| Crystal | $E_g$ (eV) |
|---|---|
| InMo₆Se₈ | 0 |
| CsCdGdSe₃ | 2.6 |
| Ga2Se1.2Te1.8 | 1.3 |
| Ag₂In₂GeSe₆ | 1.55 |